Reported measurements

Q: What piezoelectric coefficient d33 has been measured for K3B6BrO10 (R3m, along c, on a single crystal)?
A: 6.7 pC/N.